Ag (Fm-3m, 295 K): Electrical resistance of silver at a nominal pressure of 9.78 GPa (Bridgman's 1952 pressure scale) divided by its zero-pressure resistance; below 1 means compression lowers it; resistance, not corrected for the sample's change of size | lab-measured | value 0.802 1 (ratio R/R0)